| Material | Band gap (eV) |
|---|---|
| Rb₂PdC₂ | 2.77 |
| Y₂PdGe₃ | 0 |
| yttrium palladium bismuthide | 0.1 |
| La₃Pd₅Si | 0 |
| YPd₃ | 0 |
| Nb₂PdS₅ | 0 |
| UPdSb | 0 |
| As₃Pd₅ | 0 |
| AsPd₅ | 0 |
| palladium monoselenide (PdSe) | 0.2 |